Consider chromium orthovanadate (CrVO₄), which has a forbidden gap of 2.6 eV. For GdV₂BiO₈, E_g = 2.6 eV.